| Compound | Bandgap (eV) |
|---|---|
| Bi₂Ga₄O₉ | 2.75 |
| cesium bismuthide (Cs₃Bi) | 0.5 |